Reported measurements

[lab-measured] H3CN2O (C2/c, 295 K): unit cell = 8.61 Å³ per atom
[lab-measured] Ba2La2Ni(WO6)2 (R-3, powder, 295 K): unit cell = c = 27.339 Å
[lab-measured] CsNa2BO3 (Pmmn): unit cell = a = 5.797 Å, b = 6.263 Å, c = 5.601 Å, 14.52 Å³ per atom
[lab-measured] Ba2Ni(OH)6 (P21/c, 298 K): unit cell = a = 6.084 Å
[lab-measured] As2.16Se1.91S0.93 (P21/c): unit cell = b = 9.756 Å
[lab-measured] Pr0.9Ca0.1MnO3 (Pnma, orthorhombic perovskite, Pbnm setting, 5 K): unit cell = a = 5.434 Å, b = 5.579 Å, c = 7.608 Å
[lab-measured] C44H34N2O6 (P-1, 150 K): unit cell = a = 4.746 Å, b = 12.72 Å, c = 13.562 Å
[lab-measured] La2CuO4 (Cmce): unit cell = a = 5.37 Å, b = 13.15 Å, c = 5.406 Å, 13.63 Å³ per atom
[lab-measured] Na0.7CoO2 (P63/mmc, hexagonal layered): unit cell = a = 2.82 Å, c = 10.92 Å
[lab-measured] Ce5Ir4 (Pnma): unit cell = a = 7.436 Å, b = 14.776 Å, c = 7.626 Å, 23.27 Å³ per atom
[lab-measured] RbLiH4S2N2O6 (P-1): unit cell = 12.10 Å³ per atom
[lab-measured] TlMnCl3 (Pm-3m, powder): unit cell = a = 5.025 Å